What is the band gap of CsBiGeS4? It is approximately 2.28 eV.

GeI2 possesses a band gap of 2.59 eV.

What is the band gap of Er(FeGe)2? It has none, as it is a metal.

TaGe2 is metallic, so its band gap is 0 eV.